The valence and conduction bands of K₄GeSe₄ are separated by around 2.46 eV.

KSnAsS₅ has a wider bandgap (2.11 eV) than K₃Sb (α) (1.1 eV).

K₂Cu₂GeS₄ is characterized by a bandgap of 2.3 eV.

KB₃P₂S₁₀ is a wide-gap material with a bandgap of around 3.49 eV.

KZrCuS₃ has a wider bandgap (1.4 eV) than KBi₃S₅ (1.26 eV).

It takes 3.3 eV to lift an electron across the bandgap of tetrapotassium hexaniobate (K₄Nb₆O₁₇).

The conduction band of K₂TiCu₂S₄ lies 2.04 eV above its valence band.

Consider K₂ZnSn₂Se₆, which has a bandgap of around 1.71 eV.